Tc2Zr is a metal, with no band gap.

ZrS is metallic, so its band gap is 0 eV.

KZrCuSe3 is a semiconductor whose band gap is 0.9 eV.

Zr2Al is metallic, so its band gap is 0 eV.